The band gap in lanthanum sesquioxide (La2O3) amounts to 6.0 eV.

E_g(Tb4O4Se3) = 1.38 eV.